UPdSn is metallic, so its bandgap is 0 eV. The conduction band of NaSnAs lies around 0.65 eV above its valence band. Pb0.83Sn0.17Se is a narrow-gap material with a bandgap of about 0.11 eV. The valence and conduction bands of TiSnO3 are separated by approximately 1.82 eV. Take the bandgap of KInSnS4 to be about 2.3 eV. CdSnSCl2 is a semiconductor whose bandgap is about 2.87 eV. It takes about 2.2 eV to lift an electron across the bandgap of Li2CdSnSe4. Eg(cadmium tin phosphide) = 1.17 eV. With a bandgap of 1.7 eV, SnWO4 (α) is a semiconductor. Another example is stannic oxide (SnO2), with a bandgap of 3.6 eV.